Gd₂MoO₆ has a 3.28 eV gap. Gd₂SnSe₅ is known to have a gap of 1.7 eV. The accepted value for the gap of KGd(WO₄)₂ is 4.3 eV. GdSi₂ is a metallic conductor, and has no gap. The gap is 3.65 eV in Gd₃WO₆Cl₃, against 2.55 eV in Gd₂S₃. GdRh₂Si₂ has a gap of 0 eV. It is a metal. It takes approximately 1.88 eV to lift an electron across the gap of Gd₂Ti₂S₂O₅. The gap in Gd₂FeSbO₇ amounts to 2.15 eV. Gd₂O₃ exhibits a gap of approximately 5.3 eV.